Li0.95Zn0.05Ge1.95Ga0.05N3 is a wide-gap material whose gap is 3.81 eV. Molybdenum monocarbide (MoC) is a metal, with no gap. The gap of MoC0.5B0.5 is 0 eV, as it is metallic. Ga2Mo2C is a metal ($E_g$ = 0 eV).